KGd(WO₄)₂ has a 4.3 eV bandgap.

The valence and conduction bands of magnesium tungstate are separated by about 4.06 eV.

Tungsten diboride is metallic, so its bandgap is 0 eV.

Take the bandgap of Zn₃WN₄ to be 4.0 eV.